Some typical values of the gap are 0 eV for VRe3 and 3.79 eV for holmium orthovanadate (HoVO4).